Going from CeTi₂O₆ to Ti0.995V0.005O2, the band gap rises from 2.7 eV to 3.21 eV. Consider La₅Ti₂AgS₅O₇, which has a band gap of approximately 2.2 eV. What is the band gap of Zn₂TiO₄? It is 3.44 eV. Th has no band gap: it is a metal. B₂Ir₃Th is a metallic conductor, and has no band gap.